KGaSnS₄ is characterized by a forbidden gap of around 2.1 eV. Consider KZn₂BO₃Cl₂, which has a forbidden gap of 6.39 eV. KF ($E_g$ = 10.8 eV) is an insulator. For KGd(WO₄)₂, $E_g$ = 4.3 eV.